| compound | value [A], lab-measured |
|---|---|
| SrTiO3 (Pm-3m, powder, 300 K): Mean Fe-O nearest-neighbour distance in SrTiO3 with 3% Fe nominally replacing Ti (mixed Fe3+ and Fe4+), fitted with all Fe on the Ti site; the authors suggest about a quarter of the Fe may sit on Sr sites | 1.93 |